The accepted value for the bandgap of copper cadmium tin selenide is about 0.94 eV. Consider Ge0.946Sn0.054, which has a bandgap of 0.61 eV.